Table 9. Band gap of some solids
Material	$E_g$ (eV)
PdMn	0
CeAlPd	0
As3Pd5	0
AsPd5	0